Experimental results

compound & method & value [kJ/mol] \\
\hline
AlNi3 (Pm-3m, polycrystal, 1562 K): Partial molar enthalpy of mixing of Al in Al-rich γ'-(Ni,Pt)3Al with 18.1 at.% Pt replacing Ni (27.0 at.% Al) at 1562 K, per mole of Al, relative to pure liquid Al; negative is exothermic & experiment & -162.7 \\
AlNi (Pm-3m, polycrystal, 1527 K): Partial molar enthalpy of mixing of Al, per mole of Al and relative to pure liquid Al (negative is exothermic), near 1527 K, in B2 NiAl of 47 at.% Al with 14.9 at.% Pt in place of Ni; uncertainty 2.4 kJ/mol, and the Pt-free alloy of the same Al content gave -146.2 kJ/mol & experiment & -145.5 \\
CsHSO4 (P21/c, 408 K): Enthalpy of the superprotonic transition at 408 K, from the intermediate phase (formed at 333 K) to the high-temperature conducting phase, in CsHSO4 with 24% of the S replaced by Se (positive: heat absorbed on heating) & experiment & 4.37 \\
CsCl (Fm-3m): Experimental energy change of CsCl on going from the rocksalt to the CsCl-type structure, E(CsCl type) minus E(rocksalt) (negative: CsCl type is more stable); uncertainty 0.08 kJ/mol & experiment & -2.96 \\
CeO2 (Fm-3m, polycrystal): Partial molar enthalpy of reduction (energy to form an oxygen vacancy, per mole of O released as 1/2 O2; positive = endothermic) of Ce0.9Hf0.1O2-δ at δ = 0.015. Replacing 10% of Ce by Hf lowers it from the 444 kJ/mol of undoped CeO2 (δ = 0.012) measured in the same work & experiment & 360 \\
NiO (Fm-3m, 1000 K): Heat of formation of Ni (cation) vacancies in NiO, created by taking up oxygen from O2 gas at 1000 K; dilute equilibrium vacancies, positive means heat is absorbed & experiment & 155 \\
BN (P63/mmc, 298.15 K): Standard enthalpy of formation of the unchanged hexagonal BN (P63/mmc) from the elements, per mole of BN at 298.15 K (±2.1 kJ/mol), the reference for the -266.8 kJ/mol of zinc-blende BN from the same laboratory; more negative is more stable & experiment & -250.6 \\
NaNbO3 (Pm-3m, powder): Enthalpy of ilmenite-type (R-3) NaNbO3 minus that of the stable orthorhombic perovskite form (not the cubic one), per mole of NaNbO3; positive means the ilmenite is metastable; uncertainty 1.3 kJ/mol & experiment & 5.5 \\
V (Im-3m): Activation energy for diffusion of dissolved interstitial carbon in unalloyed bcc vanadium, per mole of carbon; a positive migration barrier, not a formation or solution energy & experiment & 116.3 \\
FeCo (Pm-3m): Vacancy migration energy in FeCo (barrier to a vacancy's motion, not its formation energy; Fe and Co sites not distinguished), estimated from the kinetics of B2 ordering during isothermal annealing & experiment & 139 \\
SiO2 (C2/c, coesite, 298 K): SiO2(quartz) -> SiO2(coesite) at 298 K, per mole SiO2 & experiment & 2.93 \\
Bi2Te3 (R-3m, polycrystal, 298 K): Heat released (-ΔHmix, positive is exothermic) on forming Bi2Te2Se from 2/3 Bi2Te3 + 1/3 Bi2Se3 at 298 K, per mole of formula units; uncertainty ±1.2 & experiment & 2.3 \\